MnFeCoGe is a metal, with no gap. It takes about 2.0 eV to lift an electron across the gap of MnS2. For Mn4Si7, E_g = 0.6 eV. Take the gap of Lu2NiMnO6 to be 1.56 eV.